Table 4. Band gap of some solids
Material	E_g (eV)
SnSe0.87S0.1I0.03	0.93
barium titanium selenide	0.2
SnS1.4Se0.6	1.65
SrCdSnSe4	1.54
KH3(SeO3)2	4.88
Li2CdSnSe4	2.2